Laboratory data

compound & method & transverse speed of sound [km/s] \\
\hline
Sr2ZnSb2 (P63/mmc, polycrystal, 295 K) & experiment & 2.174 \\
Ce (Fm-3m, polycrystal) & experiment & 1.332 \\
Ti3SiC2 (P63/mmc, polycrystal) & experiment & 5.61 \\
CuBiSeO (P4/nmm, polycrystal, 295 K) & experiment & 1.9 \\
Cu0.2Ag0.8InTe2 (I-42d, 295 K) & experiment & 1.57 \\
Ti3SiC2 (P63/mmc, polycrystal) & experiment & 5.613 \\
TiC0.97 (Fm-3m, 98.7% dense, 296 K) & experiment & 6.264 \\
Cr (Im-3m, at 293 K) & experiment & 4 \\
Eu2ZnSb2 (P63/mmc, ceramic, 97% dense, hexagonal, Zn site half occupied) & experiment & 1.9 \\
Ca3Al2Si3O12 (Ia-3d, 295 K) & experiment & 5.498 \\
CaMg2Sb2 (P-3m1, polycrystal) & experiment & 2.716 \\
BaSnO3 (Pm-3m, at 95% of the theoretical density, at room temperature, by ultrasonic pulse-echo, on a sintered polycrystal) & experiment & 3.81 \\
LuPO4 (I41/amd, as a Hill average, from the elastic constants) & experiment & 3.35 \\
AlN (P63mc, from the single-crystal elastic constants) & experiment & 6.4 \\
Na2Ga6Te10 (R32, ceramic, 95% dense, filled beta-Mn type, Na2Ga6Te10 type, 298 K) & experiment & 1.669 \\
Al (Fm-3m, fcc) & experiment & 3.146 \\